By experiment, one obtains for Ta0.9733Re0.0267 (Im-3m) a Vickers hardness of 1.94 GPa.
Measurements on CoSb2(H4O3)6 (P3) yield a Vickers hardness of 0.637 GPa.
By experiment, one obtains for Nb3Al (Pm-3n) a Vickers hardness of 7.12 GPa.
Measurements on YbMg2Sb2 (P-3m1, polycrystal, 95% dense, load 1.961 N) yield a Vickers hardness of 3.53 GPa.
By experiment, one obtains for CuS (P63/mmc, load 0.98 N) a Vickers hardness of 1.26 GPa.
Measurements on MoB2 (P6/mmm) yield a Vickers hardness of 15.2 GPa.
Measurements on SiB2Mo5 (I4/mcm) yield a Vickers hardness of 17.8 GPa.
By experiment, one obtains for HgSe (F-43m, load 0.98 N) a Vickers hardness of 0.275 GPa.
Measurements on HfGe2 (Cmcm, polycrystal) yield a Vickers hardness of 5.8 GPa.
Measurements on NbB (Cmcm, load 0.49 N) yield a Vickers hardness of 21.5 GPa.
Measurements on Bi(SbTe2)3 (R-3m, load 2.94 N) yield a Vickers hardness of 0.26 GPa.
By experiment, one obtains for CeRh3 (Pm-3m, polycrystal) a Vickers hardness of 2 GPa.
By experiment, one obtains for AsS (P21/c, load 0.98 N) a Vickers hardness of 0.458 GPa.
Measurements on TlHgAsS3 (Cmce, load 0.098 N) yield a Vickers hardness of 0.292 GPa.
Measurements on HfCu5Sn2 (P63/mmc, polycrystal) yield a Vickers hardness of 4.15 GPa.
Measurements on Fe0.97Sb1.99As0.02O4 (P42/mbc) yield a Vickers hardness of 2.46 GPa.
By experiment, one obtains for La2HoNbO7 (Cmcm, 96.2% dense) a Vickers hardness of 5.1 GPa.
Measurements on V3.04Ge0.96 (Pm-3n) yield a Vickers hardness of 11.1 GPa.
By experiment, one obtains for GdMn2Si2 (I4/mmm, (001) face, load 0.49 N) a Vickers hardness of 6.8 GPa.
Measurements on CuAsS (Pnma) yield a Vickers hardness of 2.5 GPa.
Measurements on Pt0.848Ir0.152 (Fm-3m, load 9.81 N) yield a Vickers hardness of 1.62 GPa.
Measurements on Bi1.37Sb0.55Pt (Pa-3, load 0.245 N) yield a Vickers hardness of 5.09 GPa.
By experiment, one obtains for HfB2 (P6/mmm, polycrystal, 98.8% dense) a Vickers hardness of 18.1 GPa.
By experiment, one obtains for Ag2S (P21/c, load 0.98 N) a Vickers hardness of 0.235 GPa.
By experiment, one obtains for Si3N4 (P63/m, load 5 N) a Vickers hardness of 20 GPa.
By experiment, one obtains for Pt0.909Rh0.091 (Fm-3m) a Vickers hardness of 0.618 GPa.
By experiment, one obtains for LiBO2 (P21/c, (001) face, load 2.94 N) a Vickers hardness of 1.88 GPa.
By experiment, one obtains for CoNi (Fm-3m, load 4.9 N) a Vickers hardness of 0.863 GPa.
Measurements on Nb2AlC (P63/mmc, polycrystal) yield a Vickers hardness of 6.1 GPa.
By experiment, one obtains for Pt0.979Sc0.021 (Fm-3m, load 9.81 N) a Vickers hardness of 1.24 GPa.
By experiment, one obtains for Te3As2 (C2/m, polycrystal, load 0.15 N) a Vickers hardness of 1.65 GPa.
By experiment, one obtains for RuB2 (Pmmn) a Vickers hardness of 19.2 GPa.